Ba2As2S4.8Se0.2
Band gap: 1.92 eV

Cu3AsSe4 (I-42m)
Band gap: 0.88 eV

RuAsS
Band gap: 1.2 eV

Ca4Al2O6Fe2As2
Band gap: 0 eV